Laboratory data

formula	unit cell (measured)
SrYbSi4N7 (P63mc, hexagonal BaYbSi4N7 type)	a = 5.988 Å, c = 9.75 Å
C9H5BrO2 (P21, 193 K)	11.31 Å³ per atom
Ca2BHN2 (Pnma)	a = 9.201 Å, b = 3.668 Å, c = 9.987 Å, 14.04 Å³ per atom
BaZrO3 (Pm-3m, powder)	a = 4.188 Å
Sr3Ir4Ga4 (I-43m)	a = 7.774 Å
Co2MnTeO6 (R-3, rhombohedral Mn3TeO6 type, hexagonal setting, 300 K)	a = 8.712 Å, c = 10.563 Å
Zr2SeC (P63/mmc, powder, 211 MAX phase, hexagonal)	a = 3.462 Å, c = 12.518 Å
Ba0.9Sr0.1SnO3 (Pm-3m)	a = 4.121 Å
KAgCO3 (Ibca, 293 K)	a = 5.775 Å, b = 5.944 Å, c = 20.389 Å, 14.58 Å³ per atom
LuRh2 (Fd-3m)	a = 7.422 Å, 17.04 Å³ per atom
CsCuO (Cmcm)	a = 5.899 Å, b = 10.238 Å, c = 5.086 Å, 25.60 Å³ per atom
CuTe4H2Pb6O20 (P21/c)	13.71 Å³ per atom
RbMnF3 (Pm-3m)	a = 4.25 Å
U2Ni2Sn (P4/mbm)	a = 7.263 Å
Ba3CeRu2O9 (P63/mmc)	a = 5.874 Å, c = 14.585 Å, 14.53 Å³ per atom
BaLiBO3 (P21/c)	a = 6.461 Å, b = 7.107 Å, c = 7.403 Å